It takes 3.84 eV to lift an electron across the bandgap of Li0.031Ni0.969O.

What is the bandgap of LuFe₂O₄? It is approximately 0.5 eV.